Experiments find that SnO1.976Cl0.024 (P42/mnm, film, UV-vis) has an optical gap of 3.82 eV.
Experiment gives Cs3Sb2Cl9 (P-3m1, powder, absorption edge) an optical gap of 2.96 eV.
Experiments find that SiO2 (P3221, the onset of absorption, not the exciton's peak, at 80 K, by optical absorption, on a single crystal) has an optical gap of 8.5 eV.
Experiments find that AgCNO (Cmcm, optical) has an optical gap of 4.0 eV.
Experiments find that AgNbO3 (Pmc21, roughly, at an unstated temperature, by optical absorption, on a polycrystal) has an optical gap of 2.8 eV.
Experiments find that GdMnO3 (Pnma, roughly, taken as an indirect gap, at an unstated temperature, from a Tauc plot of absorption, on a sol-gel sample) has an optical gap of 1.2 eV.
Experiments find that Y2NiMnO6 (P21/c, assuming direct allowed transitions, at an unstated temperature, from a Tauc plot of absorption, on a polycrystal with some impurity phases) has an optical gap of 1.68 eV.
Experiments find that Cs2NaBiCl6 (Fm-3m, UV-vis absorption) has an optical gap of 3.42 eV.
Experiment gives P (Cmce, few layer, 4 layers, black phosphorus, 4 layers, photoluminescence, 300 K) an optical gap of 0.75 eV.